Another example is Li2HgGeSe4, with a bandgap of 2.27 eV.

BaHgSe2 exhibits a bandgap of around 1.56 eV.

Tl2Hg3Te4 has a wider bandgap (0.9 eV) than Hg2GeTe4 (0.4 eV).

Hg5Tl7 has a bandgap of 0 eV. It is a metal.

In0.4Ga1.6HgSe4's bandgap is around 1.99 eV.